Laboratory data

compound, source, Poisson's ratio
HgTe (F-43m), measured, 0.344